- YGa2 (P6/mmm, powder): Lattice constant c of the ambient AlB2-type phase under a hydrostatic pressure of 6.32 GPa, at the onset of the isostructural transition (4.094 A at zero pressure): value (experimental) 3.92 A
- BaTiO3 (P63/mmc, 6-layer polytype, powder): Shorter Fe-O bond length (to the corner-sharing oxygens) of Fe3+ on the face-sharing Ti(2) site in 6H BaTiO3 with 10% of Ti replaced by Fe, fired at 1250 C: value (experimental) 1.88 A
- FeSe2 (Pnnm): Lattice constant b (Pnnm) under 8.1 GPa at room temperature (5.787 A at ambient pressure): value (experimental) 5.667 A
- MnS2 (Pa-3, powder, 10 K): Length of the two shorter cell axes (a = b) of MnS2 in the type-III antiferromagnetic state at 10 K, down from 6.0888214 A in the cubic paramagnet at 55 K (the change includes thermal contraction from 55 to 10 K): value (experimental) 6.0857 A